Table 8. Band-gap energy of some solids
Material	$E_g$ (eV)
Dy2Mo2O7	0.17
La2O3	6.0
CsB3O5	7.42
Cu6Si6O18	3.52
NbAgSe2O7	3.12
ThO2	5.75
SrTa2O6 (orthorhombic)	4.4
Sr2NiTeO6	3.71
SrY2O4	6.1
Ba2V2O7	3.09